V2Zn3O8 exhibits a bandgap of 2.96 eV. Copper divanadate has a 2.2 eV bandgap. Ga1.2In0.8O3 has a bandgap of about 3.82 eV. The valence and conduction bands of sodium molybdate (Na2MoO4) are separated by approximately 4.57 eV.